Table 2. Gap of some solids
Material	Eg (eV)
RuGe	0.15
BaS	3.8
Pb₁₄As₆S₂₃	1.38
Ag₂MnSnS₄	2.0
ZnSc2S2.8Se1.2	1.83
KFeS₂	0.35
KCu₃S₂	1.46
BaCu₃GaS₄	2.2
SnS0.83Se1.17	1.53
TlTaS₃	0.78